| Compound | E_g (eV) |
|---|---|
| Na₂Ca₂(CO₃)₃ | 6.05 |
| Na₃InP₂ | 1.37 |
| Na₃PS₄ | 4.05 |
| BiNa | 0 |
| NaZrCuS₃ | 1.4 |
| Na₂In₂GeS₆ | 3.17 |